composition, source, unit cell
CeB2Ir2C (I4/mmm), measured, "a = 3.849 Å, c = 10.357 Å"
Ti0.5Ta0.5B (Pnma), measured, "a = 6.13 Å, b = 3.087 Å, c = 4.636 Å"
Cd0.88Mg0.12Te (F-43m), measured, a = 6.478 Å
HfFe6Ge6 (P6/mmm), measured, "a = 5.016 Å, c = 8.038 Å, 13.47 Å³ per atom"
MgP4O6Cl10 (P-1), measured, 23.18 Å³ per atom
"Nd2MnGaO6 (Pnma, 295 K)", measured, "a = 5.649 Å, b = 7.652 Å, c = 5.419 Å"
LuScAl6 (Pm-3m), measured, a = 4.121 Å
ScRu (Pm-3m), measured, "a = 3.203 Å, 16.43 Å³ per atom"
"C11H7 (P-1, 293 K)", measured, 9.68 Å³ per atom
EuH2 (Pnma), measured, "a = 6.239 Å, b = 3.796 Å, c = 7.196 Å, 14.20 Å³ per atom"
"LaSI (Pbca, powder, 293 K)", measured, "a = 14.587 Å, b = 7.371 Å, c = 7.083 Å"
"Cd3As2 (I41/acd, centered tetragonal)", measured, "a = 12.653 Å, c = 25.458 Å"
"ZnS (P63mc, film)", measured, "a = 3.82 Å, c = 6.25 Å"
"CuH6C3O3 (C2/c, 110 K)", measured, 9.46 Å³ per atom
"RbLuS2 (R-3m, 293 K)", measured, "a = 3.991 Å, c = 22.838 Å, 26.25 Å³ per atom"
Ba2TaN3 (C2/c), measured, "a = 6.13 Å, b = 11.815 Å, c = 13.263 Å"